For rubidium, the band gap is zero.

E_g(RbAu(IO₃)₄) = 2.5 eV.

E_g(rubidium tetrachloroaurate(III) (RbAuCl₄)) = 2.37 eV.

With a band gap of about 1.36 eV, RbBiS₂ is a semiconductor.

Rb₂InP₂S₇ is known to have a band gap of 3.23 eV.

E_g(Rb₂MnP₂Se₆) = 2.41 eV.

Rb₂Ba(MoO₄)₂ is a wide-gap material with a band gap of 4.4 eV.

The valence and conduction bands of rubidium bromide (RbBr) are separated by 7.4 eV.

Rb2SnBr5.5I0.5 is characterized by a band gap of 2.29 eV.

RbTaGeS₅ has a 1.92 eV band gap.